Table 7. Energy gap of some solids
Material	Eg (eV)
SnSe0.9Te0.1	0.76
CeSn3	0
Ca2SnS4	2.32
Pt2SnU2	0